compound, source, ordered moment [μB]
"Sr4PrNd(FeO3)6 (C2/c, for Fe, 5 K)", measured, 3.5
"ErV6Sn6 (P6/mmm, for Er, 0.05 K)", measured, 6.1
"Pr2CuO4 (I4/mmm, for Pr)", measured, 0.08
"CoH4(ClO)2 (C2/m, roughly, in a ferrimagnetic phase that a magnetic field induces, by neutron diffraction, on a single crystal, for Co)", measured, 3.3
"CeRhSi3 (I4mm, tetragonal BaNiSn3 type, for Ce)", measured, 0.12
"Y2Fe17 (R-3m, powder, for Fe, 10 K)", measured, 1.9
"CsMnBr3 (P63/mmc, extrapolated to 0 K, by neutron scattering, for Mn)", measured, 3.3
"NdMgSn (I4/mmm, powder, for Nd, 2 K)", measured, 3.4